Values from experiment

compound & method & value [A per at% Cr] \\
\hline
Cu (Fm-3m): Increase of the cubic lattice constant of Cu per at% of dissolved Cr, up to about 4-5 at% (positive = expansion; mean of two earlier measurements, 0.0023 and 0.0025) & experiment & 0.0024 \\